SnS1.74Se0.26
Band gap: 1.92 eV

V₃Sn
Band gap: 0 eV

Cs2SnCl2.35Br3.65
Band gap: 3.4 eV

KSnAsS₅
Band gap: 2.11 eV

NaSn0.5Mn0.5S2
Band gap: 0.7 eV

Cs₂Sn₂IBr₅
Band gap: 1.71 eV

Cu₂CdSnS₄
Band gap: 1.38 eV

Sr₂SnO₄
Band gap: 4.6 eV

Sn(IO₃)₄
Band gap: 3.96 eV

BaSn(PO₄)₂
Band gap: 3.65 eV